formula	unit cell (experimental)
Pb2CS2O6 (Pnma)	a = 16.34 Å, b = 8.76 Å, c = 4.59 Å, 14.9 Å³ per atom
ErCuS2 (Pnma)	a = 13.31 Å, b = 3.95 Å, c = 6.26 Å, 20.6 Å³ per atom
YOs4P12 (Im-3, powder)	a = 8.06 Å
Sr2MnGe2O7 (P-421m, powder, 295 K)	a = 8.29 Å, c = 5.32 Å
EuIr2Si2 (I4/mmm, powder, 300 K)	a = 4.08 Å, c = 10.11 Å
H3C6Br3O2 (P212121, 120 K)	a = 4.11 Å, b = 12.86 Å, c = 15.3 Å, 14.4 Å³ per atom
CdO (Fm-3m)	a = 4.7 Å, 13.0 Å³ per atom
C17H14N2 (C2/m, 296 K)	10.3 Å³ per atom
Ni0.513Fe2.462O4 (Fd-3m, 295 K)	a = 8.37 Å
MnSi2O5 (C2/c, 293 K)	a = 6.33 Å, b = 8.16 Å, c = 6.58 Å
NbTaTiVWC5 (Fm-3m, ceramic, rock-salt high-entropy carbide)	a = 4.36 Å
IrSi (Pnma, powder)	c = 6.26 Å